RbZnAgS2 is characterized by a band gap of about 2.05 eV. C20H6F12N2S2 is a semiconductor with a band gap of around 2.91 eV. For SrZnSnS4, Eg = 2.83 eV. The valence and conduction bands of Ce2SiS5 are separated by about 2.34 eV.